Values from experiment

composition, source, value [wt%]
"Fe2B (I4/mcm, polycrystal): Solubility limit of carbon in Fe2B: the greatest carbon content (about 0.55 wt%) found by EDX inside the Fe2(B,C) phase of cast boron-rich Fe-B-C alloys; with more carbon, free graphite appears", experimental, 0.55